Reported measurements

MnAu4 (I4/m, by SQUID magnetometry, on a polycrystal) | experimental | Curie temperature 385 K
EuAu5 (P6/mmm) | experimental | Curie temperature 13 K
Cr2S3 (R-3, roughly) | experimental | Curie temperature 120 K
Rh2MnPb (Fm-3m) | experimental | Curie temperature 338 K